Experimental results

composition, source, value [1e-2/GPa]
"GaSe (P-6m2, epsilon (2H) layered polytype, 294 K): A1' 307 cm-1 mode, dlnv/dP", experimental, 1.3